EuB2O4 (Pbcn, powder) by measurement -> unit cell a = 12.063 Å
SrFBiS2 (P4/nmm, tetragonal layered, 293 K) by measurement -> unit cell a = 4.08 Å, c = 13.754 Å
Sn2Pt (Fm-3m) by measurement -> unit cell a = 6.433 Å, 22.19 Å³ per atom
Ba7Fe6S14 (C2/c) by measurement -> unit cell 25.48 Å³ per atom
C6H5ONCl2 (P21/c, 120 K) by measurement -> unit cell 11.86 Å³ per atom
NaUO3 (Pnma) by measurement -> unit cell a = 5.907 Å, b = 8.283 Å, c = 5.779 Å, 14.14 Å³ per atom
Gd2SiTeO4 (Pbcm, 153 K) by measurement -> unit cell a = 6.17 Å, b = 7.058 Å, c = 11.058 Å, 15.05 Å³ per atom
CuBi2O4 (P4/ncc) by measurement -> unit cell a = 8.51 Å, c = 5.814 Å, 15.04 Å³ per atom
PuBi (Fm-3m) by measurement -> unit cell a = 6.348 Å
Rb2Hf3OF12 (R-3m) by measurement -> unit cell a = 7.692 Å, c = 29.861 Å, 14.17 Å³ per atom
Al2Au (Fm-3m, film) by measurement -> unit cell a = 5.993 Å
C18H15BrF3NO (P1, 233 K) by measurement -> unit cell 10.73 Å³ per atom
C9H24I4N2Pb (Cc, 293 K) by measurement -> unit cell 12.94 Å³ per atom
LiAs3H2O9 (P21/c, 293 K) by measurement -> unit cell 12.15 Å³ per atom
BaVS3 (Cmc21) by measurement -> unit cell a = 6.757 Å, b = 11.487 Å, c = 5.599 Å, 21.73 Å³ per atom
AmCl3 (P63/m, powder) by measurement -> unit cell a = 7.39 Å, c = 4.234 Å
Ca(SbO3)2 (P-31m) by measurement -> unit cell a = 5.241 Å, c = 5.022 Å
Mn0.6Co2.4O4 (Fd-3m, cubic spinel) by measurement -> unit cell a = 8.118 Å
Ag4P2S7 (C2/c) by measurement -> unit cell 21.02 Å³ per atom
OsSe2 (Pa-3) by measurement -> unit cell a = 5.946 Å
H8C3N2O (P21212, 150 K) by measurement -> unit cell a = 4.979 Å, b = 10.775 Å, c = 4.576 Å, 8.77 Å³ per atom
La3ZrSb5 (P63/mcm, 295 K) by measurement -> unit cell a = 9.583 Å
C5H6O3N4 (P21/c, 120 K) by measurement -> unit cell 8.87 Å³ per atom
EuMnBi2 (I4/mmm) by measurement -> unit cell a = 4.53 Å, c = 22.43 Å